Lu2O3 (Eg = 5.5 eV) is an insulator.

LuIn3 has no band gap: it is a metal.

Lu is a metallic conductor, and has no band gap.

The band gap of Lu3Al5O12 is approximately 7.0 eV.

How wide is the band gap in Lu2SiO5? It's around 6.6 eV.

What is the band gap of LuSi? It has none, as it is a metal.

Another example is Lu2Si2O7, with a band gap of approximately 7.15 eV.

For PrLuSe3, the band gap is 1.56 eV.

LiIn2CuSe4 possesses a band gap of 1.5 eV.

What is the band gap of Li2HgSnSe4? It is approximately 1.93 eV.